By experiment, one obtains for C10H18CdN4O8 (P-1, 293 K) a unit cell of 9.24 Å³ per atom.